Values from experiment

As measured, Ga0.832In0.168As0.134Sb0.866 (F-43m, infrared transmission) is found to have a band gap of 0.56 eV.

As measured, Sn3PO5F (P21/c, powder, diffuse reflectance, 295 K) is found to have a band gap of 3.62 eV.

As measured, PdSe2 (Pbca, few layer, 8 layers, puckered pentagonal layered, optical absorption, 300 K) is found to have a band gap of 0.77 eV.

Ga1.995Hf0.005O3 (C2/m, UV-Vis absorption spectroscopy) was studied experimentally, and its band gap equals 4.75 eV.

As measured, Na4MgSi2Se6 (C2, UV-vis-NIR diffuse reflectance) is found to have a band gap of 2.85 eV.

As measured, InSe (R3m, gamma, layered, photoluminescence, 300 K) is found to have a band gap of 1.25 eV.

As measured, Sn2SbS2I3 (Cmcm, film, optical measurement) is found to have a band gap of 1.41 eV.

As measured, AlCuSe2 (I-42d, film, photoreflectance, 77 K) is found to have a band gap of 2.71 eV.

As measured, RbHgSbSe3 (P21/c, powder, diffuse reflectance) is found to have a band gap of 1.7 eV.

As measured, SrSnO3 (Pnma, powder, optical absorption edge) is found to have a band gap of 3.88 eV.

As measured, Ti0.99Cu0.01O2 (I41/amd, diffuse reflectance) is found to have a band gap of 3.08 eV.

As measured, Te (P3121, nanostructure, trigonal tellurium, tunnelling spectroscopy from conductive AFM I-V curves) is found to have a band gap of 0.35 eV.

AgBiI4 (Fd-3m, optical absorption) was studied experimentally, and its band gap equals 1.63 eV.

WS2 (P-6m2, film, 1 layer, scanning tunnelling spectroscopy, 300 K) was studied experimentally, and its band gap equals 2.38 eV.

Zn0.8Co0.2O (P63mc, wurtzite, UV-Vis absorption) was studied experimentally, and its band gap equals 3.17 eV.

Y2O2S (P-3m1) was studied experimentally, and its band gap equals 4.6 eV.

As measured, PbO (P4/nmm, tetragonal alpha-PbO (litharge), reflectivity) is found to have a band gap of 1.8 eV.

CdAl2Se4 (I-4, transmittance and reflectance, 85 K) was studied experimentally, and its band gap equals 3.07 eV.

As measured, Li2CdSiS4 (Pmn21) is found to have a band gap of 3.76 eV.

As measured, Ga1.7Fe0.3O3 (C2/m, film, optical transmission) is found to have a band gap of 3.54 eV.

As measured, PbI2 (P63mc, nanostructure, 27 nm, band-edge exciton photoluminescence peak wavelength, 4 K) is found to have a band gap of 2.49 eV.

As measured, VZn2N3 (P63mc, optical transmittance edge (approximate)) is found to have a band gap of 2.15 eV.

As measured, CuBi(WO4)2 (P1, powder, UV-visible absorption) is found to have a band gap of 1.8 eV.

ZnO (P63mc, film, spectroscopic ellipsometry) was studied experimentally, and its band gap equals 3.26 eV.

SnS0.22Se0.78 (Pnma, diffuse reflectance) was studied experimentally, and its band gap equals 0.98 eV.

CdCu2SnS4 (I-42m) was studied experimentally, and its band gap equals 1.45 eV.

Sb2Se1.76S1.24 (Pnma, nanostructure, room-temperature UV-vis-NIR absorption) was studied experimentally, and its band gap equals 1.29 eV.

GeO2 (P42/mnm, rutile, optical absorption, 10 K) was studied experimentally, and its band gap equals 4.68 eV.

As measured, Al1.56Ga0.44O3 (R-3c, XPS energy-loss onset) is found to have a band gap of 7.88 eV.

As measured, SnSe2 (P-3m1, nanostructure, diffuse reflectance) is found to have a band gap of 1.1 eV.

As measured, MoTe2 (P63/mmc, ionic gate spectroscopy) is found to have a band gap of 0.85 eV.

As measured, Sb2Se3 (Pnma, film, orthorhombic, quasi-1D ribbon structure, photothermal deflection spectroscopy) is found to have a band gap of 1.15 eV.